{"formula": "C8H5NO2 (P-1, 296 K)", "source": "experimental", "unit cell": "10.58 Å³ per atom"}
{"formula": "Li2CuO2 (Immm, powder, 295 K)", "source": "experimental", "unit cell": "a = 3.659 Å, b = 2.859 Å, c = 9.386 Å"}